Experiments find that Co3Sn2S2 (R-3m, at 2 K, from magnetisation curves, on a single crystal) has a magnetic anisotropy constant of 0.9 MJ/m³.
Experiments find that MnAlGe (P4/nmm, before correction for the dipole–dipole interaction energy, extrapolated to 0 K, by magnetisation measurements, on a single crystal) has a magnetic anisotropy constant of 0.97 MJ/m³.